Take the bandgap of Sr3SbN to be approximately 1.15 eV. Al0.4Ga0.6Sb is known to have a bandgap of approximately 1.16 eV. The bandgap is 1.7 eV in Sb2S3, against 1.5 eV in Pb9Sb8S21. SbI3(S8)3 exhibits a bandgap of 2.52 eV. For AgSbS2, Eg = 1.72 eV. The accepted value for the bandgap of MgAgSb is 0.16 eV. What is the bandgap of Ga0.6In0.4Sb? It is 0.4 eV. The bandgap in Bi3SbO7 amounts to 2.71 eV. U3Ni3Sb4 is characterized by a bandgap of 0.27 eV.